Another example is Cs2Sn0.5Ti0.5Br6, with a band gap of approximately 1.82 eV.

It takes approximately 3.3 eV to lift an electron across the band gap of CsSn2Br5.